Band gap
- strontium bromoiodide: 5.7 eV
- Mo6S3Br6: 1.64 eV
- CsPb2Cl1.77Br3.23: 3.91 eV
- RbSn2Br5: 3.08 eV
- CsSn2Br5: 3.3 eV
- Cs3Bi1.6Sb0.4Br9: 2.52 eV
- niobium pentabromide: 2.0 eV
- CuTe2Br: 1.2 eV
- rubidium hexabromotellurate: 2.19 eV
- cesium europium tribromide (CsEuBr3): 2.9 eV